Experimental results

| composition | unit cell, measured |
|---|---|
| C11H7N (P-1, 173 K) | 11.3 Å³ per atom |
| Nb2SnC (P63/mmc, powder, 293 K) | a = 3.24 Å, c = 13.77 Å |